Sr₂ScO₃F exhibits a band gap of 5.38 eV. Consider LaFS0.51Se0.49, which has a band gap of about 2.35 eV. The conduction band of PbSnF₄ lies 3.5 eV above its valence band. For KNiF₃, the band gap is 6.2 eV.